For TaPbS2, the band gap is zero.

CsTaN2 possesses a band gap of 2.2 eV.

How wide is the band gap in LiNb0.75Ta0.25O3? It's 4.1 eV.

For KTaO3 (perovskite), Eg = 3.57 eV.